Cu2BaGeS4 is a semiconductor with a gap of approximately 2.49 eV.

CuBiSeCl2 is a semiconductor whose gap is 1.33 eV.

CuZr2 is a metal (E_g = 0 eV).

CuGaS0.5Se1.5 (E_g = 1.87 eV) is a semiconductor.